formula	band gap (experimental) [eV]
Zn0.9535Cd0.0465Te (F-43m, film, optical absorption edge)	2.24